The band gap is 0.84 eV for Sr3SiO, 3.0 eV for Li2O2, 4.35 eV for LaNbO4, 2.8 eV for In2O3, 2.49 eV for C7H8N2O2, 4.4 eV for YNbO4, 0 eV for LaNiPO, 3.47 eV for Cu6Ge6O18, 3.1 eV for NaVO3 and 2.0 eV for LaTaON2.